Band gap
- LiIO₃: 4.37 eV
- V₃O₅: 0.62 eV
- ZrSiO₄: 6.5 eV
- PrO₂: 2.0 eV
- KIO₃: 4.02 eV
- LaFe0.5Mo0.5O3: 2.03 eV
- K₃Ta₃Si₂O₁₃: 4.1 eV
- LaGaO₃: 4.4 eV
- BiMnO₃: 0.9 eV
- Ba₂InO₃F: 4.28 eV